Tl₂Hg₃S₄ has a wider forbidden gap (2.05 eV) than SnS1.88Se0.12 (2.01 eV).

Li₂CoSn₃S₈ (E_g = 1.36 eV) is a semiconductor.

Diyttrium trisulfide has a forbidden gap of about 2.58 eV.

Scandium monosulfide is a metallic conductor, and has no forbidden gap.

The forbidden gap in holmium sesquisulfide amounts to 2.58 eV.

The valence and conduction bands of Rb₂InP₂S₇ are separated by around 3.23 eV.

The accepted value for the forbidden gap of LaFS0.25Se0.75 is around 2.28 eV.

GaS0.37Se0.63 is known to have a forbidden gap of 2.24 eV.

The accepted value for the forbidden gap of lithium hexathiohypodiphosphate (Li₄P₂S₆) is 3.74 eV.